The valence and conduction bands of Bi₂ZnOB₂O₆ are separated by approximately 3.03 eV.

Going from Sm₂Ti₂S₂O₅ to Sr₂CoGe₂S₆O, the bandgap rises from 2.0 eV to 2.77 eV.

Bi₄MoWO₁₂ possesses a bandgap of about 2.59 eV.

NaInO₂ is known to have a bandgap of 3.9 eV.

ZnFe₄CoO₈ has a 1.31 eV bandgap.